| Compound | Eg (eV) |
|---|---|
| Ba2ScSbO6 | 4.2 |
| Ba2As2S5 | 2.02 |
| Ba0.75Sr1.25ZnWO6 | 3.58 |
| CsBa2Nb3O10 | 3.25 |
| CeBe13 | 0 |
| beryllium silicate (Be2SiO4) | 8.5 |